{"formula": "ZnSnP2 (I-42d, 295 K)", "source": "measured", "hole mobility [cm²/(V s)]": 55}
{"formula": "Cs2SnGeI6 (R3m, Hall, 295 K)", "source": "measured", "hole mobility [cm²/(V s)]": 298}
{"formula": "CuGaTe2 (I-42d, Hall, 295 K)", "source": "measured", "hole mobility [cm²/(V s)]": 90}
{"formula": "SrCu2O2 (I41/amd, film, 1.5e+17 carriers per cm³, Hall, 295 K)", "source": "measured", "hole mobility [cm²/(V s)]": 2.2}
{"formula": "YSbPt (F-43m, polycrystal, 92.4% dense, 1.8e+19 carriers per cm³, Hall, 300 K)", "source": "measured", "hole mobility [cm²/(V s)]": 164}
{"formula": "CuAlO2 (R-3m, 3-layer polytype, in the basal plane, Hall, 295 K)", "source": "measured", "hole mobility [cm²/(V s)]": 3}
{"formula": "BP (F-43m, 1e+18 carriers per cm³, 295 K)", "source": "measured", "hole mobility [cm²/(V s)]": 500}
{"formula": "Sb1.95In0.05Te3 (R-3m, 5.1e+19 carriers per cm³, Hall, 300 K)", "source": "measured", "hole mobility [cm²/(V s)]": 239}
{"formula": "SiSbTe3 (R-3, polycrystal, 5.5e+19 carriers per cm³, Hall, 295 K)", "source": "measured", "hole mobility [cm²/(V s)]": 58}
{"formula": "Ge0.965Cr0.035Te (R3m, 2.9e+20 carriers per cm³, Hall, 295 K)", "source": "measured", "hole mobility [cm²/(V s)]": 10}
{"formula": "LiZnAs (F-43m, 1e+17 carriers per cm³, Hall, 295 K)", "source": "measured", "hole mobility [cm²/(V s)]": 30}
{"formula": "Ge2.142Pb0.225Sb1.998Te4.644 (P-3m1, film, 202 nm, Hall, 295 K)", "source": "measured", "hole mobility [cm²/(V s)]": 92}
{"formula": "ReSTe (F-43m, polycrystal, 1.8e+18 carriers per cm³, Hall, 300 K)", "source": "measured", "hole mobility [cm²/(V s)]": 83}
{"formula": "Pb0.30Sn0.67Mn0.03Te (Fm-3m, 2.6e+20 carriers per cm³, Hall, 295 K)", "source": "measured", "hole mobility [cm²/(V s)]": 110}
{"formula": "Ru1.98Mn0.02Si3 (Pbcn, 1e+18 carriers per cm³, Hall, 295 K)", "source": "measured", "hole mobility [cm²/(V s)]": 20}
{"formula": "Bi2Te3 (R-3m, 9.1e+18 carriers per cm³, in the basal plane, Hall, 300 K)", "source": "measured", "hole mobility [cm²/(V s)]": 350}
{"formula": "Pb0.8Sn0.2Se0.8Te0.2 (Fm-3m, 5.8e+18 carriers per cm³, Hall, 295 K)", "source": "measured", "hole mobility [cm²/(V s)]": 449.1}
{"formula": "CaAgAs (P-62m, 1.7e+20 carriers per cm³, along c, Hall, 300 K)", "source": "measured", "hole mobility [cm²/(V s)]": 250}
{"formula": "TbBiPt (F-43m, 1.3e+18 carriers per cm³, Hall, 300 K)", "source": "measured", "hole mobility [cm²/(V s)]": 1327}
{"formula": "Bi0.2Sb1.8Te3 (R-3m, 4.8e+19 carriers per cm³, Hall, 295 K)", "source": "measured", "hole mobility [cm²/(V s)]": 260.4}
{"formula": "BaCu2SnS4 (P31, film, 5.3e+12 carriers per cm³, Hall, 295 K)", "source": "measured", "hole mobility [cm²/(V s)]": 3.5}
{"formula": "Sn1.03Te (Fm-3m, 9.8e+19 carriers per cm³, Hall, 295 K)", "source": "measured", "hole mobility [cm²/(V s)]": 151.8}
{"formula": "Ge0.985Ti0.015Te (R3m, 7.1e+20 carriers per cm³, Hall, 295 K)", "source": "measured", "hole mobility [cm²/(V s)]": 39.42}
{"formula": "EuCd2Sb2 (P-3m1, polycrystal, 4.4e+18 carriers per cm³, Hall, 295 K)", "source": "measured", "hole mobility [cm²/(V s)]": 182.4}
{"formula": "SnTe (Fm-3m, 3e+20 carriers per cm³, Hall, 295 K)", "source": "measured", "hole mobility [cm²/(V s)]": 350}
{"formula": "C (Fd-3m, Hall, 295 K)", "source": "measured", "hole mobility [cm²/(V s)]": 2100}
{"formula": "Cu0.9967Li0.0033CSN (P63mc, film, Hall, 295 K)", "source": "measured", "hole mobility [cm²/(V s)]": 1.42}
{"formula": "ZnCu2SnSe4 (I-4, 8.7e+16 carriers per cm³, Hall, 295 K)", "source": "measured", "hole mobility [cm²/(V s)]": 89}
{"formula": "Pb0.6Sn0.4Se0.6Te0.4 (Fm-3m, 3.1e+19 carriers per cm³, Hall, 295 K)", "source": "measured", "hole mobility [cm²/(V s)]": 251.7}
{"formula": "P (Cmce, polycrystal, Hall, 295 K)", "source": "measured", "hole mobility [cm²/(V s)]": 350}
{"formula": "GaSb0.989Bi0.011 (F-43m, 5e+17 carriers per cm³, Hall, 295 K)", "source": "measured", "hole mobility [cm²/(V s)]": 236}
{"formula": "GaTe (C2/m, 9.4e+15 carriers per cm³, Hall, 295 K)", "source": "measured", "hole mobility [cm²/(V s)]": 27.78}